Experimental results

[experimental] H6C4SN2O4 (P-1, 100 K): unit cell = 9.48 Å³ per atom
[experimental] BaPt2P3 (P21/c): unit cell = b = 5.776 Å
[experimental] H7C6NO (Pbca, 200 K): unit cell = a = 5.733 Å, b = 13.347 Å, c = 14.593 Å, 9.30 Å³ per atom
[experimental] NaH7C2S2O4 (Pna21, 223 K): unit cell = a = 23.43 Å, b = 5.032 Å, c = 6.125 Å, 11.29 Å³ per atom
[experimental] LuCu4Ag (F-43m): unit cell = a = 7.094 Å
[experimental] C6H13NO2 (P1, 150 K): unit cell = 8.07 Å³ per atom
[experimental] Cu2ZnGeSe4 (I-4): unit cell = a = 5.608 Å, c = 11.037 Å
[experimental] TiNBr (Pmmn): unit cell = a = 3.927 Å, b = 3.349 Å, c = 8.332 Å
[experimental] C6H7O3NS (Pca21, 120 K): unit cell = a = 7.511 Å, b = 7.279 Å, c = 13.898 Å, 10.55 Å³ per atom
[experimental] CsRhF6 (R-3, powder): unit cell = a = 7.81 Å
[experimental] C6H8O2N3F (P212121, 150 K): unit cell = a = 5.188 Å, b = 7.348 Å, c = 18.717 Å, 8.92 Å³ per atom
[experimental] DyHO (F-43m, powder, 295 K): unit cell = a = 5.309 Å